| compound | value [Ni fraction x in Y(Co1-xNix)5], measured |
|---|---|
| YNi5 (P6/mmm, 4.2 K): Highest Ni fraction x in Y(Co1-xNix)5 up to which weak ferromagnetism persists at 4.2 K (so it is present with 20% of the Ni in YNi5 replaced by Co) | 0.8 |